| Compound | Band gap (eV) |
|---|---|
| B4LuRu4 | 0 |
| LaRuSn3 | 0 |
| CeRu4As12 | 0.1 |
| BaRu4Sb12 | 0 |
| LuB2Ru3 | 0 |
| RuSi0.5Ge0.5 | 0.2 |